composition, source, unit cell
"GaSeBr7 (Pc, 208 K)", measured, 33.7 Å³ per atom
"PbMoO4 (I41/a, scheelite-type tetragonal, 293 K)", measured, "a = 5.43 Å, c = 12.11 Å"
"Al2CuIr (Cmme, powder)", measured, c = 5.19 Å
"In4Se3 (Pnnm, orthorhombic layered)", measured, "a = 15.3 Å, b = 12.31 Å, c = 4.08 Å"